## FeCuO2 (R-3m, 3-layer polytype, powder)
Measured results
unit cell: a = 3.036 Å, c = 17.162 Å

## RbIO4 (I41/a, 150 K)
Measured results
unit cell: c = 12.876 Å

## MoS2 (P63/mmc, powder, 2H hexagonal)
Measured results
unit cell: c = 12.29 Å

## As2.08Se2.28S0.64 (P21/c)
Measured results
unit cell: a = 4.274 Å

## CoTe (P63/mmc, powder)
Measured results
unit cell: a = 3.892 Å, c = 5.374 Å

## HoNi2P2 (I4/mmm)
Measured results
unit cell: a = 3.848 Å, c = 9.338 Å, 13.83 Å³ per atom

## V2Si0.91C (P63/mmc)
Measured results
unit cell: a = 2.952 Å, c = 12.104 Å

## CaUMo4O16 (P-1)
Measured results
unit cell: 14.25 Å³ per atom